Band-gap energy
- NaBi(WO4)2: 3.47 eV
- AgIn(WO4)2: 3.12 eV